NaLiZnS2 exhibits a band gap of 3.41 eV.

Na3C3N3O3 ($E_g$ = 5.06 eV) is an insulator.

Ba3NaN is metallic, so its band gap is 0 eV.

NaSn0.5Fe0.5S2 is a semiconductor with a band gap of 1.5 eV.